For K2ZnTe2, the band gap is 3.0 eV. The conduction band of tin monotelluride (SnTe) lies 0.18 eV above its valence band. MnCd4Te5 has a band gap of 1.72 eV. Consider thallium indium telluride (TlInTe2), which has a band gap of 0.86 eV.